What is the bandgap of Eu(CdSb)2? It is 0.52 eV. Consider Li3Sb (hexagonal), which has a bandgap of around 1.0 eV.